| Crystal | Band-gap energy (eV) |
|---|---|
| NbRe | 0 |
| NbSe2 | 0 |
| NbS3 (P21/m) | 0.38 |
| Nb2GeC | 0 |
| NbO2 | 0.88 |
| PbFe0.5Nb0.5O3 | 2.67 |
| NbReSi | 0 |
| Sr5Nb4O15 | 4.04 |
| Nd4(GeS4)3 | 2.62 |
| NdCoAsO | 0 |